Sr₄Sc₂O₆Ni₂P₂ has no band gap: it is a metal. Germanium monophosphide is known to have a band gap of 0.9 eV. SrCd₂P₂ is characterized by a band gap of about 1.29 eV. CuPS₃ is a semiconductor. Its band gap is 2.2 eV. EuNi₂P₄ has a band gap of 0 eV. It is a metal. Osmium diphosphide (OsP₂) is a semiconductor whose band gap is around 1.2 eV. ZnSnP₂ (chalcopyrite) is a semiconductor. Its band gap is 1.66 eV. It takes approximately 1.5 eV to lift an electron across the band gap of BaFe₂(PO₄)₂. Ga0.2In0.8P is a semiconductor with a band gap of approximately 1.54 eV. For Na₃In₂P₃, the band gap is 1.27 eV.